Values from experiment

CoS2 (Pa-3): Approximate Se content x in CoS2-xSex at the limit of ferromagnetism at 0 K (10% of S replaced); above it the Curie temperature and moment fall rapidly, and x = 0.30 shows no well-defined ferromagnetic transition down to 4.2 K by measurement -> value 0.2 Se atoms per formula unit